manganese silicon nitride (MnSiN2)
Band gap: 3.5 eV

Ti4MnBi2
Band gap: 0 eV

Mn2Ga2S5
Band gap: 1.58 eV

manganese bismuthide
Band gap: 0 eV

manganese chromite
Band gap: 2.5 eV

Mn2Al3
Band gap: 0 eV